Another example is Pr0.5Sr0.5MnO3, with a bandgap of approximately 0.3 eV. MnZnTe₂ is known to have a bandgap of 2.0 eV.